Lanthanum niobate has a 4.35 eV band gap. The conduction band of LaSeF (P4/nmm) lies around 2.2 eV above its valence band. Krypton (Kr) has a wider band gap (11.61 eV) than CdLa₂O₂Se₂ (3.3 eV). The band gap in KBiSe₂ (alloy) amounts to approximately 0.84 eV. Take the band gap of KMnCuTe₂ to be 0.95 eV.